MgZn5 is a metal ($E_g$ = 0 eV). Going from ZnP2 (P41212) to Zn0.51Mn0.49Ga2Se4, the energy gap rises from 2.21 eV to 2.38 eV. The energy gap is 5.93 eV in KZn2BO3Br2, against 1.6 eV in Ca2ZnN2. What is the energy gap of Co0.6Zn0.4Fe2O4? It is 1.32 eV.